MnPSe₃ has a band gap of 2.27 eV. BaMn₂Sb₂'s band gap is 0.41 eV.